PtTa has a band gap of 0 eV. It is a metal.

PbTa4O11 is a wide-gap material whose band gap is approximately 3.8 eV.

The band gap of TaGe2 is 0 eV, as it is metallic.

For SbTa3, the band gap is zero.